| Compound | Band-gap energy (eV) |
|---|---|
| AgFeSe₂ | 0.23 |
| barium triselenide (BaSe₃) | 1.6 |